compound & method & formation enthalpy [kJ/mol] \\
\hline
In3Ni2 (P-3m1, at 298 K) & experiment & -104 \\
Yb5Si3 (P63/mcm, 298 K) & experiment & -386.4 \\
CeSb (Fm-3m, powder, 300 K) & experiment & -253 \\
FeHO2 (Pnma, powder, 298.15 K) & experiment & -560.8 \\
GaF3 (R-3c, 298 K) & experiment & -1160 \\
PaBr5 (P21/c, 298 K) & experiment & -864.9 \\
PbO2 (P42/mnm, 298 K) & experiment & -274 \\
KAuBr4 (P21/c) & experiment & -486.1 \\
TiFe (Pm-3m, 298 K) & experiment & -45 \\
BaMg(CO3)2 (R-3m, powder, 298.15 K) & experiment & -2351 \\
MgF2 (P42/mnm, 298 K) & experiment & -1120 \\
Mg2Zn11 (Pm-3, 298 K) & experiment & -116.5 \\
CuH6SO7 (Cc, at 298 K) & experiment & -1685 \\
TiSb (P63/mmc, powder, 298 K) & experiment & -126.6 \\
LaCrO3 (Pnma, 298.15 K) & experiment & -1536 \\
LiNiO2 (R-3m, powder, 298 K) & experiment & -593.2 \\
CaSn3 (Pm-3m, powder, 298 K) & experiment & -179.9 \\
Zr5Pb3 (P63/mcm, give or take 0.032, by direct synthesis calorimetry) & experiment & -404 \\
BiSI (Pnma, at 298 K, by electromotive force measurements) & experiment & -120 \\
OsO2 (P42/mnm, 298.15 K) & experiment & -295.8 \\
MoB (I41/amd, at 298 K) & experiment & -104 \\
CuF2 (P21/c, 298 K) & experiment & -544 \\
RbMoF6 (R-3, 298 K) & experiment & -2099 \\
CaMg(SiO3)2 (C2/c, 298.15 K) & experiment & -3201 \\